The energy gap in CsZnAgS₂ amounts to 2.12 eV. AgSbO₃ (ilmenite) has a 2.4 eV energy gap. AgAsS₂'s energy gap is around 2.08 eV. Ag₂PbSiS₄ is known to have an energy gap of around 1.87 eV. Ag₃AsS₃ is known to have an energy gap of 2.0 eV. AgBi(PSe₃)₂ has a 1.4 eV energy gap.